formula & method & unit cell \\
\hline
C16H20CoO10 (P-1, 293 K) & experiment & 9.00 Å³ per atom \\
ZnZrNb2O8 (P2/c) & experiment & a = 4.811 Å, b = 5.678 Å, c = 5.079 Å \\
C7H3NO (P1) & experiment & 9.89 Å³ per atom \\
BH7C5NClO2 (Pc, 90 K) & experiment & 10.33 Å³ per atom \\
BaTiO3 (P4mm, ferroelectric tetragonal perovskite, 300 K) & experiment & a = 3.992 Å, c = 4.036 Å \\
Na2CaZrSi2O7F2 (P21/c) & experiment & 12.78 Å³ per atom \\
Ge0.25Sn0.75Sb2Te4 (R-3m, 21R layered trigonal, hexagonal setting) & experiment & a = 4.287 Å, c = 41.495 Å \\
LuBi2BrO4 (P4/mmm) & experiment & a = 3.841 Å, c = 9.12 Å, 16.82 Å³ per atom \\
KRhF6 (R-3, powder) & experiment & c = 7.36 Å \\
CaAl2SiO6 (C2/c) & experiment & b = 8.652 Å, c = 5.274 Å \\
Na3PS3Se (P-421c) & experiment & a = 7.064 Å, c = 7.132 Å \\
CH3ON5 (Pbca, 298 K) & experiment & a = 5.531 Å, b = 13.673 Å, c = 9.887 Å, 9.35 Å³ per atom \\
Fe1.89Ni0.9Pd0.21P (I-4, 295 K) & experiment & a = 9.112 Å, c = 4.487 Å \\
Ho3Cu4Sn4 (Immm, powder) & experiment & a = 4.419 Å, b = 6.905 Å, c = 14.574 Å \\
RbMnP (P4/nmm, powder, 12.5 K) & experiment & c = 7.955 Å \\
C20H10F7NO6S4 (P-1, 300 K) & experiment & a = 8.608 Å, b = 13.664 Å, c = 21.298 Å \\